$E_g$(Eu2CuO4) = 1.7 eV.

Going from Ca3Cu2O4Cl2 to copper(I) tetrachloroaluminate, the band gap rises from 1.4 eV to 4.39 eV.

Cu2S (chalcocite) possesses a band gap of 1.2 eV.